bismuth tellurium bromide (BiTeBr)
Band gap: 0.62 eV

Pb₇Bi₄Se₁₃
Band gap: 0.29 eV

Cs₃Bi₂I₆Br₃
Band gap: 2.05 eV

NaBi₃O₄Cl₂
Band gap: 3.04 eV

RbBiGeS₄
Band gap: 2.23 eV

SrBi₂O₆
Band gap: 1.93 eV